Ni3S2 has no bandgap: it is a metal.

NiCr2O4 possesses a bandgap of approximately 1.8 eV.